HoNbO4 is characterized by a band gap of approximately 4.93 eV. The band gap of Eu2CuO4 is 1.7 eV. The conduction band of Sr3.00N0.97O0.050Bi1.060 lies 0.89 eV above its valence band. E_g(ScV0.4P0.6O4) = 3.61 eV.